| Material | Band gap (eV) |
|---|---|
| V2GeN | 0 |
| CeCu2Ge2 | 0 |